Laboratory data

formula, source, highest zone-centre phonon [cm⁻¹]
"BaSi2 (Pnma, film, orthorhombic)", lab-measured, 486
"Ga2O3 (C2/m, film, monoclinic beta)", lab-measured, 765
"Sn (Fd-3m, film, diamond cubic (alpha-Sn), 300 K)", lab-measured, 198
"NaNO2 (Imm2, powder)", lab-measured, 1327
Be0.53Zn0.47Se (F-43m), lab-measured, 487
"CoCN2 (P63/mmc, powder)", lab-measured, 2090
"Bi4Te3 (R-3m, film, 50 nm)", lab-measured, 132.2
"FeMoO4 (C2/m, nanostructure)", lab-measured, 926